Re2B is a metal ($E_g$ = 0 eV).

Re7B3 has a band gap of 0 eV. It is a metal.

Mn5SiB2 has no band gap: it is a metal.

The accepted value for the band gap of B2S3 is about 3.7 eV.

Zn4B6O13 is characterized by a band gap of 5.8 eV.

(K3I)SmB12(GaS4)3 has a 2.35 eV band gap.